B12Sc is a metal (E_g = 0 eV).

CoSc has an energy gap of 0 eV. It is a metal.

What is the energy gap of ScVO4? It is about 3.49 eV.

For ScRuSi, the energy gap is zero.

ScTlS2 exhibits an energy gap of 1.51 eV.

Gd1.05Sc0.95Se3 has a 1.2 eV energy gap.

Sc(IO3)3 is a wide-gap material with an energy gap of approximately 4.52 eV.

For Sr2ScO3F, the energy gap is about 5.38 eV.

ScV0.1P0.9O4 is a wide-gap material whose energy gap is about 4.24 eV.

Sc2S3 (E_g = 2.8 eV) is a semiconductor.